It takes 1.26 eV to lift an electron across the band gap of KBi₃S₅. KSb is a semiconductor whose band gap is around 0.9 eV. The accepted value for the band gap of K₂Hg₆S₇ is about 1.51 eV. What is the band gap of KFe₂As₂? It has none, as it is a metal. How wide is the band gap in KEuPSe₄? It's 1.88 eV. KCeSe₄'s band gap is approximately 1.59 eV. KPb₂Cl₅ and KCdCO₃F have band gaps of 4.79 and 5.11 eV, respectively. K₂CsSb and K₂BaSnS₄ have band gaps of 1.0 and 3.09 eV, respectively.